| Compound | $E_g$ (eV) |
|---|---|
| cuprous oxide (Cu₂O) | 2.1 |
| disilver dimolybdate | 2.63 |
| sodium nitrite (NaNO₂) | 3.14 |
| dicalcium stannate | 5.05 |